Bandgap
- RbBiS₂: 1.36 eV
- NaBa₄Ge₃S₁₀Cl: 3.49 eV
- Rb₂Au₂Cd₂S₄: 2.81 eV
- Na₂CuSbS₃: 1.8 eV
- hafnium disulfide (HfS₂): 1.96 eV
- AgIn₅S₈: 1.8 eV
- Cu₃HoS₃: 1.65 eV
- Nb₃S₄: 0 eV
- trinickel disulfide: 0 eV
- palladium phosphide sulfide: 1.4 eV